Ca2CuO3 has a band gap of 1.7 eV. With a band gap of about 4.0 eV, CaTa2O6 is a wide-gap material. CaNi2As2 has no band gap: it is a metal. The band gap in CaCl2 amounts to about 10.5 eV.